Band-gap energy
- Li2In2SiS6: 3.61 eV
- lead sulphide (PbS): 0.41 eV
- Cu2ZnSnS1.84Se2.16: 1.27 eV
- Ba2ThS6: 2.46 eV